La₅Ti₂AgS₅O₇
Band gap: 2.2 eV

lanthanum manganite (LaMnO₃)
Band gap: 1.1 eV

V₂PO₅
Band gap: 0.48 eV

BiPO₄ (P21/c)
Band gap: 3.85 eV

C₅H₆ClN₃O₂
Band gap: 2.87 eV

LiTa₃(Bi₂O₇)₂
Band gap: 3.5 eV